It takes around 0.31 eV to lift an electron across the gap of Dy4Ti(SeO)4.

With a gap of 2.12 eV, Cs2ZnSn3Se8 is a semiconductor.

Cu2HgSnSe4 (E_g = 0.17 eV) is a narrow-gap material.

For Ba3Sc2Ag2Se2O5, E_g = 2.58 eV.

With a gap of about 0.78 eV, SnZr0.58Ti0.42Se3 is a semiconductor.

SrZnSnSe4 is characterized by a gap of about 2.14 eV.

The valence and conduction bands of CuInSe2 are separated by about 1.02 eV.

What is the gap of Eu4O4Se3? It is 1.26 eV.

E_g(Na2ZnSe2) = 2.9 eV.

Another example is HgGa2Se4, with a gap of approximately 1.95 eV.